| Crystal | Eg (eV) |
|---|---|
| ZnGeAs2 | 1.15 |
| Cs3BAs2 | 1.8 |
| RuAs2 | 0.8 |
| K7TaAs4 | 1.8 |
| Ga2.25As0.75Se2.25 | 1.7 |
| PtAs2 | 0.5 |